Some typical values of the energy gap are 4.13 eV for mercury(II) sulfate, 0 eV for BaHg, 2.4 eV for Rb2Hg3Sn2S8, 1.41 eV for HgBi2S4, 0 eV for Hg3Zr and 1.8 eV for Hg2Nb2O7.